| Material | $E_g$ (eV) |
|---|---|
| Tl2TeBr6 | 2.06 |
| RbCuTeS3 | 1.95 |
| EuTe | 2.0 |
| PbTe | 0.31 |
| NaScTe2 | 1.2 |
| Bi2TeO5 | 3.21 |